Calcium tantalum oxynitride is known to have a band gap of approximately 2.4 eV.

Ta3Pd3Te14 is metallic, so its band gap is 0 eV.

La3TaO7 is characterized by a band gap of about 4.6 eV.

Mn4Ta2O9 is a wide-gap material. Its band gap is 3.5 eV.

For SBT, the band gap is 4.0 eV.

The valence and conduction bands of K3Ta3B2O12 are separated by 4.0 eV.

Y2Ta2O5N2 is characterized by a band gap of around 2.2 eV.

The valence and conduction bands of K3Ta3Si2O13 are separated by about 4.1 eV.

The band gap of Ta3Ir is 0 eV, as it is metallic.

For tantalum metal (Ta), the band gap is zero.